Table 2. Band gap of some solids
Material	Eg (eV)
InF3	8.2
CdAlInS4	3.2
CdIn2Se2S2	1.95
Al0.9In1.1Se3	2.3
CuInS0.8Se1.2	1.09
In2Se3 (R3m)	1.35